With a band gap of around 2.02 eV, Bi4Br3IO4 is a semiconductor. The accepted value for the band gap of BiOIO3 is 3.2 eV. What is the band gap of RbIO3? It is 4.0 eV. TlI is characterized by a band gap of 2.8 eV. It takes about 2.32 eV to lift an electron across the band gap of PbI2. With a band gap of 2.25 eV, Hg3S2I2 is a semiconductor. For HgI, the band gap is 2.37 eV. Bi5O7I's band gap is around 2.59 eV. It takes about 2.07 eV to lift an electron across the band gap of Cs3Bi2I6Cl3. Take the band gap of Tl2TeI6 to be 1.47 eV.